OsW2 has no bandgap: it is a metal. Take the bandgap of lanthanum tungsten nitride (LaWN3) to be around 1.2 eV. Copper tungsten sulfide and CsMg0.25W1.75O6 have bandgaps of 2.1 and 3.5 eV, respectively.